| Material | E_g (eV) |
|---|---|
| LiIn2CuSe4 | 1.5 |
| Li3InP2 | 1.99 |
| La3In | 0 |
| In0.4Ga1.6HgSe4 | 1.99 |
| CuInS0.4Se1.6 | 0.99 |
| Ga0.2In0.8P | 1.54 |
| YInO3 | 3.8 |
| CsInTe2 | 2.16 |
| Cu0.75Ag0.2InTe2 | 0.93 |
| In2Ge2O7 | 4.43 |